Consider EuCu2SiS4, which has a bandgap of 2.36 eV.

TaGeSi is a metal, with no bandgap.

The conduction band of Si6O3H6 lies 2.6 eV above its valence band.

SrCdSiS4 is a wide-gap material with a bandgap of about 3.61 eV.

Dicalcium silicide possesses a bandgap of 0.9 eV.

CoNb4Si has a bandgap of 0 eV. It is a metal.